MgTe
Gap: 3.5 eV

Ba3Zn6(TeO6)(Si2O7)2
Gap: 4.4 eV

Ga2Se0.3Te2.7
Gap: 1.15 eV

K2TeBr6
Gap: 2.17 eV

Hg3Te2UCl6
Gap: 2.6 eV

ZnSe0.91Te0.09
Gap: 2.42 eV

NbTe4
Gap: 0 eV

Hg5In2Te8
Gap: 0.7 eV

Te
Gap: 0.33 eV

BaCuTeF
Gap: 2.3 eV